InP (F-43m, (110) face) by measurement -> work function 4.65 eV
Si (Fd-3m, surface, (001) face, diamond, 300 K) by measurement -> work function 4.79 eV
SnS (Pnma, film, (100) face, layered SnS) by measurement -> work function 4.46 eV
GaSe (R-3m, film, 6 layers) by measurement -> work function 4.3 eV
Pt (Fm-3m, (100) face) by measurement -> work function 5.9 eV
Rh (Fm-3m, surface, (111) face, fcc) by measurement -> work function 5.4 eV
Al (Fm-3m, (111) face) by measurement -> work function 4.26 eV
Ag (Fm-3m, film) by measurement -> work function 4.5 eV
NiO (Fm-3m, film) by measurement -> work function 5.4 eV
Ti (P63/mmc, (0001) face) by measurement -> work function 4.45 eV
Cu (Fm-3m, (311) face) by measurement -> work function 4.42 eV